Going from BaSrTa2(NO2)2 to strontium selenide, the forbidden gap rises from 1.95 eV to 3.81 eV.